Na6Si3S8O
Bandgap: 3.57 eV

Cu3NaSn2O6
Bandgap: 2.2 eV

Na6ZnS4
Bandgap: 3.47 eV

NaBrO3
Bandgap: 4.85 eV